URhSi is a metal (Eg = 0 eV). For Rh3Te4, the band gap is zero.